Bi4Cl3IO4 is a semiconductor whose gap is 2.24 eV. With a gap of 4.9 eV, BaZr0.999Bi0.001O3 is a wide-gap material.